Laboratory data

compound & method & value [muB per transition-metal atom] \\
\hline
Mn2AlB2 (Cmmm, 5 K): Net saturation moment at 5 K, averaged over Mn and Fe atoms, with 69% of the Mn replaced by Fe & experiment & 0.71 \\